Band-gap energy
- CeCrGe3: 0 eV
- chromium monosilicide (CrSi): 0 eV
- mercury thiochromite (HgCr2S4): 1.4 eV
- cuprous chromite (CuCrO2): 3.2 eV
- chromium silicon tritelluride: 0.4 eV
- cadmium chromium sulfide: 1.6 eV